The band gap of YBa₂Cu₃O₆ is 1.7 eV.

Nb₃O₇F is characterized by a band gap of 3.39 eV.

With a band gap of 4.1 eV, Li₂WO₄ is a wide-gap material.

How wide is the band gap in Ca₂NiOsO₆? It's approximately 0.33 eV.